Experimental results

[experimental] Mn2Sb (P4/nmm, polycrystal): Rate at which the ferrimagnetic Curie temperature falls with the fraction y of Sb replaced by Sn, for y from 0 to 0.15 (positive means a decrease; 1.94 K per 1% of Sb replaced): value = 194 K per unit y